Calcium bismuth titanate is a wide-gap material whose forbidden gap is around 3.36 eV.

Calcium magnesium silicide (CaMgSi) is a narrow-gap material with a forbidden gap of 0.26 eV.

Calcium hexaboride (CaB₆) possesses a forbidden gap of around 1.0 eV.

Calcium monosulfide is characterized by a forbidden gap of 4.4 eV.